Cs2AgTlCl6 has a wider gap (1.96 eV) than Tl2GeTe5 (0.17 eV).

For Tl2Ge2S5, the gap is 2.6 eV.

Dithallium tritelluride (Tl2Te3) has a 0.7 eV gap.

The gap of AuTl is 0 eV, as it is metallic.

For TlMg, the gap is zero.

Tl3Y is a metallic conductor, and has no gap.

Tl2TeI6 is a semiconductor. Its gap is 1.47 eV.

Eg(CsTl0.84Cl3) = 2.5 eV.

ScTlS2 (Eg = 1.51 eV) is a semiconductor.